Measured properties

Q: What unit cell has been measured for H4C6SeCl3F (C2/c, 100 K)?
A: 14.59 Å³ per atom.

Task: give the experimental result for TiV6Sn6 (P6/mmm, 295 K).
Answer: unit cell a = 5.445 Å, c = 9.192 Å

Q: What unit cell has been measured for C4H9N7 (P21/m, 273.15 K)?
A: a = 7.004 Å, b = 7.018 Å, c = 7.719 Å.

Task: give the experimental result for CaGe2 (R-3m, 6-layer polytype, powder).
Answer: unit cell a = 3.99 Å, c = 30.645 Å

Q: What unit cell has been measured for EuPt2As2 (Pmmn)?
A: a = 4.435 Å, b = 4.467 Å, c = 9.784 Å.

Task: give the experimental result for Co (P63/mmc).
Answer: unit cell a = 2.507 Å, c = 4.069 Å, 11.07 Å³ per atom

Task: give the experimental result for C20H14N2 (P-1, 296 K).
Answer: unit cell a = 5.752 Å, b = 8.88 Å, c = 13.167 Å

Q: What unit cell has been measured for La2(Zn2Ge)3 (P-62m, powder)?
A: a = 7.709 Å, c = 4.15 Å.

Task: give the experimental result for CrHg3S2O4 (P21/c).
Answer: unit cell 18.27 Å³ per atom

Task: give the experimental result for CsEr2Ag3Te5 (Cmcm, 293 K).
Answer: unit cell a = 4.504 Å, b = 16.316 Å, c = 18.409 Å, 30.75 Å³ per atom

Q: What unit cell has been measured for EuCrGeO5 (Pbam)?
A: a = 7.439 Å, b = 8.48 Å, c = 5.717 Å, 11.27 Å³ per atom.

Q: What unit cell has been measured for Sr0.8La0.13Ti0.95Nb0.05O2.91 (I4/mcm, tetragonal perovskite, tilted octahedra)?
A: a = 5.533 Å, c = 7.832 Å.

Q: What unit cell has been measured for C6H15I2N (C2/m, 295 K)?
A: 11.72 Å³ per atom.

Task: give the experimental result for Th3Co3Sb4 (I-43d).
Answer: unit cell a = 9.572 Å, 21.93 Å³ per atom

Task: give the experimental result for Fe1.962P0.0228O3 (R-3c).
Answer: unit cell a = 5.034 Å, c = 13.754 Å

Task: give the experimental result for BaSm2CoO5 (Immm).
Answer: unit cell b = 5.903 Å

Task: give the experimental result for CeCuSeO (P4/nmm).
Answer: unit cell a = 4.019 Å, c = 8.711 Å

Q: What unit cell has been measured for Ca10Ge3Pt7 (P63/mcm, 293 K)?
A: a = 8.806 Å, c = 13.89 Å, 23.32 Å³ per atom.

Q: What unit cell has been measured for H5C4IN2O (P-1, 296 K)?
A: 12.42 Å³ per atom.

Q: What unit cell has been measured for Ba4Ti1.81Pt1.19O10 (Cmce)?
A: a = 5.783 Å, b = 13.368 Å, c = 13.129 Å.

Task: give the experimental result for Ba3Cu3Sc4O12 (I4/mcm, powder, tetragonal, 300 K).
Answer: unit cell a = 11.916 Å, c = 8.406 Å

Task: give the experimental result for C (Fd-3m, 323 K).
Answer: unit cell a = 3.567 Å, 5.67 Å³ per atom

Q: What unit cell has been measured for B5H4N2 (C2/c)?
A: 11.27 Å³ per atom.

Q: What unit cell has been measured for Mg2SiO4 (Fd-3m)?
A: a = 8.063 Å, 9.36 Å³ per atom.

Q: What unit cell has been measured for Zn2Mo3O8 (P63mc)?
A: a = 5.784 Å, c = 9.9 Å.

Task: give the experimental result for Mn(OH)2 (P-3m1).
Answer: unit cell a = 3.33 Å, c = 4.7 Å

Task: give the experimental result for Na6MnTe4 (P63mc).
Answer: unit cell a = 10.14 Å, c = 7.748 Å

Task: give the experimental result for TiO (C2/m, powder, monoclinic vacancy-ordered Ti5O5, A12/m1 setting).
Answer: unit cell a = 5.862 Å, b = 4.143 Å, c = 9.342 Å

Q: What unit cell has been measured for Pr11Ni4In9 (Cmmm, polycrystal)?
A: b = 22.164 Å.

Q: What unit cell has been measured for K2CoP2H6O8 (C2/m, 295 K)?
A: 11.56 Å³ per atom.

Q: What unit cell has been measured for Ag3AsSe3 (R3c)?
A: a = 11.299 Å, c = 8.759 Å, 23.06 Å³ per atom.

Task: give the experimental result for Tb2CuGe4O12 (P-1).
Answer: unit cell 13.33 Å³ per atom